SnS0.8Se1.2 possesses a band gap of around 1.53 eV. Nb₃Se₅Cl₇ exhibits a band gap of about 1.49 eV. Zinc aluminum selenide has a wider band gap (3.5 eV) than tin(IV) selenide (1.0 eV). The valence and conduction bands of Se (hexagonal) are separated by 1.8 eV. The valence and conduction bands of barium monoselenide (BaSe) are separated by about 3.7 eV.